Band gap
- Ba3SiSe5: 2.58 eV
- Bi1.5Sb0.5Te1.7Se1.3: 0.24 eV